compound	value (measured) [1e-8 Ohm m]
Rb (Im-3m, 303 K): Resistivity of solid bcc Rb at 303 K at its minimum against hydrostatic pressure, near 1.8 GPa (uniform compression, not biaxial strain); it falls to this from 13.28e-8 Ohm m at zero pressure and rises on further compression	3.66